For K2Zn3Se4, the band gap is 3.0 eV. With a band gap of 3.6 eV, KTiNbO5 is a wide-gap material. K2Pb3C3O9F2 has a wider band gap (4.32 eV) than K2Ag2Sn2S6 (2.43 eV). It takes 0.95 eV to lift an electron across the band gap of KMnCuTe2. With a band gap of about 9.6 eV, K2SiF6 is an insulator.